Li0.5Zn0.5Ge1.5Ga0.5N3
Band gap: 3.27 eV

MnC2(SN)2
Band gap: 4.2 eV

C10H4N4S4
Band gap: 2.61 eV

hafnium nitride
Band gap: 0 eV